Experimental results

| formula | unit cell, experimental |
|---|---|
| C26H26F2N2S3 (P21, 290 K) | 10.56 Å³ per atom |
| BSF7 (Pnma) | a = 9.599 Å, b = 5.755 Å, c = 8.974 Å, 13.77 Å³ per atom |
| C9H5INO2 (P21/c, 293 K) | 12.44 Å³ per atom |
| C2H7N11 (P-1, 200 K) | 10.09 Å³ per atom |
| La3InC (Pm-3m) | a = 5.197 Å |
| Co2SiO4 (Pnma) | a = 10.304 Å, b = 6.004 Å, c = 4.782 Å, 10.57 Å³ per atom |
| K2Ga2Sb3 (P21/c) | 31.37 Å³ per atom |
| Ca4Bi6O13 (Amm2, powder) | a = 7.231 Å |